[experimental] ReH16C6Br6N4O4 (P-1, 120 K): unit cell = 13.01 Å³ per atom
[experimental] La4Cu6Mo9O36 (R3c): unit cell = a = 20.892 Å, c = 12.754 Å, 14.61 Å³ per atom
[experimental] GeBr4 (P21/c, 93 K): unit cell = a = 10.183 Å, b = 6.779 Å, c = 10.292 Å
[experimental] Ca2CoSi2O7 (P-421m): unit cell = a = 7.842 Å, c = 5.025 Å, 12.87 Å³ per atom
[experimental] Ag3Ge5P6 (I-43m): unit cell = a = 10.322 Å, 19.64 Å³ per atom
[experimental] FeSnF6 (R-3, powder): unit cell = a = 5.27 Å
[experimental] CaFeSbAs2O7 (I41/a): unit cell = a = 16.144 Å, c = 10.706 Å, 14.53 Å³ per atom
[experimental] La4Ga6O15 (Ima2, 293 K): unit cell = a = 11.47 Å, b = 11.268 Å, c = 10.48 Å, 13.54 Å³ per atom
[experimental] Sr2YReO6 (P21/c, powder): unit cell = b = 5.816 Å
[experimental] PrRh2B2C (I4/mmm, polycrystal): unit cell = a = 3.855 Å, c = 10.257 Å
[experimental] H10PdC3N2Cl2 (Pbcm, 296 K): unit cell = a = 8.386 Å, b = 7.167 Å, c = 12.88 Å, 10.75 Å³ per atom
[experimental] CoSO4 (Cmcm, powder, 298 K): unit cell = c = 6.522 Å